- CaGe2O5 (Pbam, 298 K): unit cell (measured) a = 7.31 Å, b = 8.27 Å, c = 5.71 Å
- PbHf0.2Ti0.8O3 (P4mm, 10 K): unit cell (measured) a = 3.93 Å, c = 4.12 Å
- NbIrTe4 (Pmn21, orthorhombic layered, 300 K): unit cell (measured) a = 3.79 Å, b = 12.52 Å, c = 13.14 Å
- MnSeO3 (P21/c, 293 K): unit cell (measured) 14.8 Å³ per atom
- CoH7C6N2ClO3 (P21/c, 293 K): unit cell (measured) 10.8 Å³ per atom
- BaThN2 (P63/mmc, powder): unit cell (measured) a = 3.75 Å, c = 12.86 Å
- CaCuAs (P63/mmc): unit cell (measured) c = 7.87 Å
- CeZn (Pm-3m): unit cell (measured) a = 3.7 Å, 25.3 Å³ per atom
- TaCu3Se4 (P-43m, powder): unit cell (measured) a = 5.66 Å
- HoCuMg4 (Cmmm): unit cell (measured) a = 13.61 Å, b = 20.39 Å, c = 3.85 Å
- Ni3S4 (Fd-3m): unit cell (measured) a = 9.65 Å, 16.0 Å³ per atom
- Na4SiO4 (P-1): unit cell (measured) a = 5.58 Å
- Sr4Cl6O (P63mc, 293 K): unit cell (measured) a = 9.45 Å, c = 7.2 Å, 25.3 Å³ per atom
- AlInCl4 (Pnma, 298 K): unit cell (measured) a = 10.94 Å, b = 7.05 Å, c = 9.27 Å, 29.8 Å³ per atom
- BaLaNiO4 (I4/mmm): unit cell (measured) a = 3.87 Å, c = 12.84 Å
- V15Pd (Im-3m): unit cell (measured) a = 3.03 Å
- Ti4.922Ge2.173Al0.906 (P63/mcm): unit cell (measured) a = 7.57 Å, c = 5.23 Å
- Na2Yb2B2TeO10 (P21/c, 293 K): unit cell (measured) 11.7 Å³ per atom
- Sc3NiC4 (Immm): unit cell (measured) a = 3.41 Å, b = 4.39 Å, c = 11.92 Å
- RbN3 (I4/mcm): unit cell (measured) a = 6.31 Å
- NbCu3Te4 (P-43m, powder): unit cell (measured) a = 5.92 Å
- C6H6N3O2 (P-1, 293 K): unit cell (measured) 10.6 Å³ per atom
- Cs2AgRhCl6 (R-3m, 12-layer polytype, powder, 295 K): unit cell (measured) a = 7.23 Å
- H3CN2O (P21/c, 296 K): unit cell (measured) 8.0 Å³ per atom
- Ba0.5Pb0.5HfO3 (Pm-3m, film, along c): unit cell (measured) a = 4.16 Å
- Cu0.6Co0.1Zn0.3Fe2O4 (Fd-3m, powder, cubic spinel): unit cell (measured) a = 8.43 Å
- Ge0.89Sn0.11 (Fd-3m, diamond cubic): unit cell (measured) a = 5.76 Å
- C12H14N4O2 (P21/c, 288 K): unit cell (measured) a = 8.16 Å, b = 8.7 Å
- CaLi2Ge (Pmmn): unit cell (measured) c = 6.37 Å
- C10H14MnN8O2 (P-1, 123 K): unit cell (measured) 10.5 Å³ per atom
- SrTaNO2 (I4/mcm, powder): unit cell (measured) a = 5.7 Å, c = 8.08 Å
- NaPF6 (Fm-3m): unit cell (measured) a = 7.61 Å, 13.8 Å³ per atom